PrCrO3 exhibits a band gap of around 3.2 eV. Mg2YVO6 is known to have a band gap of 2.9 eV.